Hg3Bi2S2Cl8
Forbidden gap: 3.26 eV

Ba3In2O5Cu2S1.5Se0.5
Forbidden gap: 1.65 eV

sodium tetrathiovanadate
Forbidden gap: 2.1 eV

Mg2SnS4
Forbidden gap: 2.05 eV

calcium monosulfide
Forbidden gap: 4.4 eV

LaFS0.11Se0.89
Forbidden gap: 2.23 eV

cerium monosulfide (CeS)
Forbidden gap: 0 eV

copper tungsten sulfide (Cu2WS4)
Forbidden gap: 2.1 eV

Cu2EuGeS4
Forbidden gap: 2.32 eV

Ag2HgSnS4
Forbidden gap: 1.38 eV